Take the bandgap of La3Ga5.5Nb0.5O14 to be around 3.95 eV.

The valence and conduction bands of GaP0.8As0.2 are separated by 2.2 eV.

The valence and conduction bands of CuGaS2 are separated by 2.43 eV.

For UGa5Ni, the bandgap is zero.

For In0.14Ga0.86Sb, Eg = 0.55 eV.

Tl2InGaTe4's bandgap is 0.88 eV.